Zn0.1Cd0.9Te0.1S0.9
Gap: 2.16 eV

LiZnP
Gap: 2.04 eV